Experimental results

Experiment gives H2CN2 (Pbca, give or take 6.1) a lattice energy of 79.6 kJ/mol.